Another example is Li₂ZnSnSe₄, with a band gap of 2.0 eV. Li₃GaP₂ has a band gap of 2.18 eV. LiGaSiS₄ has a wider band gap (4.11 eV) than lithium gallium telluride (LiGaTe₂) (2.31 eV).